LiMgP has a 2.43 eV forbidden gap.

Another example is Ca5Mg4(VO4)6, with a forbidden gap of about 2.59 eV.

For MgAl, the forbidden gap is zero.

The forbidden gap of MgNi3C is 0 eV, as it is metallic.